What is the band gap of Zn0.07Cd0.93S? It is 2.5 eV. For HfS1.36Se0.64, the band gap is around 1.66 eV. Another example is Rb₂AgPS₄, with a band gap of 2.6 eV. ZrS is a metal, with no band gap. $E_g$(InSb₂S₄Cl) = 1.8 eV. $E_g$(Tl₄GeS₄) = 2.1 eV.